InAs0.76P0.24 is a semiconductor whose forbidden gap is 0.61 eV. For GaAs0.5Sb0.5, the forbidden gap is approximately 0.81 eV. With a forbidden gap of about 0.58 eV, RbZn4As3 is a semiconductor. The forbidden gap in RbEr2AsS7 amounts to 2.42 eV. How wide is the forbidden gap in As0.41P0.59? It's about 0.19 eV. OsAs2 possesses a forbidden gap of about 0.9 eV.